Measured properties

In the laboratory, Cu3Pd (P4mm) shows a unit cell of a = 3.71 Å, c = 25.655 Å, 12.61 Å³ per atom.
In the laboratory, C10H8AgN3O2 (P2/c, 220 K) shows a unit cell of 10.35 Å³ per atom.
According to lab measurements, KH3C4O4 (Pbcm, 25 K) has a unit cell of a = 4.507 Å, b = 7.702 Å, c = 15.921 Å, 11.51 Å³ per atom.
In the laboratory, AgH4WS4N (I-4, powder) shows a unit cell of a = 7.971 Å, c = 5.839 Å.
According to lab measurements, Al2TiO5 (Cmcm, powder, orthorhombic pseudobrookite type, Cmcm setting, 300 K) has a unit cell of a = 3.593 Å, b = 9.431 Å, c = 9.637 Å.
In the laboratory, NaSbF6 (Fm-3m, powder) shows a unit cell of a = 8.184 Å.
According to lab measurements, Al8C3N4 (R-3m) has a unit cell of a = 3.211 Å, c = 55.07 Å, 10.93 Å³ per atom.
According to lab measurements, FeRh4 (Fm-3m) has a unit cell of a = 3.782 Å.
According to lab measurements, DyAl2Pd5 (I4/mmm, polycrystal) has a unit cell of a = 4.102 Å, c = 14.751 Å.
In the laboratory, NdSBr (P21/c) shows a unit cell of b = 7.05 Å.
According to lab measurements, SnPH15C6Cl2 (P21/c, 100 K) has a unit cell of 11.57 Å³ per atom.
According to lab measurements, Li2O (Fm-3m) has a unit cell of a = 4.619 Å, 8.21 Å³ per atom.
According to lab measurements, RbPSe6 (Pca21, 293 K) has a unit cell of a = 11.776 Å, b = 6.858 Å, c = 11.46 Å, 28.92 Å³ per atom.
According to lab measurements, Cs3AlP2 (P21/c) has a unit cell of 37.80 Å³ per atom.
In the laboratory, SrTaF7 (P21/m) shows a unit cell of a = 4.875 Å, b = 7.196 Å, c = 6.722 Å.
According to lab measurements, CsBa2Cr2F11 (I4/mmm, 293 K) has a unit cell of a = 6.048 Å, c = 15.08 Å, 17.24 Å³ per atom.
In the laboratory, MgLu2Se4 (Fd-3m, powder) shows a unit cell of a = 11.43 Å.
According to lab measurements, Sr2FeReO6 (I4/m, powder) has a unit cell of a = 5.561 Å, c = 7.902 Å.
According to lab measurements, B13N2 (R-3m, powder, rhombohedral, boron carbide type, hexagonal setting) has a unit cell of a = 5.454 Å, c = 12.254 Å.
According to lab measurements, PrPdSb (P63mc, powder) has a unit cell of a = 4.587 Å, c = 7.806 Å.
According to lab measurements, EuVO4 (I41/amd, powder, zircon, 300 K) has a unit cell of a = 7.241 Å, c = 6.368 Å.
According to lab measurements, CsVOF4 (Pnma) has a unit cell of a = 5.484 Å, b = 6.342 Å, c = 14.034 Å, 17.43 Å³ per atom.
In the laboratory, Na3Sc(SO4)3 (R-3, powder) shows a unit cell of a = 13.881 Å, c = 8.975 Å.
In the laboratory, CaP4H28C8N2O14 (P21/c, 295 K) shows a unit cell of 9.27 Å³ per atom.